CePd2Al3 has a forbidden gap of 0 eV. It is a metal. GdPdBi exhibits a forbidden gap of approximately 0.08 eV. PdSb2 has a forbidden gap of 0 eV. It is a metal. Pd4Se has a forbidden gap of 0 eV. It is a metal. For LuPd2Sn, the forbidden gap is zero. PuPd3 is a metal (E_g = 0 eV).